The band gap of Ti2AlC is 0 eV, as it is metallic.

V2AsC has a band gap of 0 eV. It is a metal.

KCdCO3F (Eg = 5.11 eV) is an insulator.

YNiBC is a metal (Eg = 0 eV).

C6Li is a metal, with no band gap.

Na2Ca2(CO3)3 has a band gap of around 6.05 eV.